Y3Pd is metallic, so its bandgap is 0 eV. YP has a 1.0 eV bandgap. Fe3Si5Y2 is metallic, so its bandgap is 0 eV. The bandgap of Sr2YTaO6 (4.7 eV) is narrower than that of YOF (7.2 eV). Consider Y4S3(Si2O7), which has a bandgap of 3.6 eV. For Xe, Eg = 9.3 eV. Ba2NiWO6 is a wide-gap material with a bandgap of 3.2 eV. Li4WO5 exhibits a bandgap of approximately 4.0 eV. Be22W is metallic, so its bandgap is 0 eV.